The valence and conduction bands of AgBiSe2 are separated by around 0.6 eV. Cu3YSe3 possesses a band gap of 0.88 eV. The band gap of Ag6HgSiSe6 is about 1.0 eV. K2ZnSe2 has a band gap of 3.4 eV.